HgIn2Te4 is a semiconductor whose band gap is 0.86 eV.

E_g(EuGa2Te4) = 1.1 eV.

The valence and conduction bands of Cd0.9Be0.1Te are separated by around 1.72 eV.

Take the band gap of Cd0.2995Hg0.7005Te to be 0.23 eV.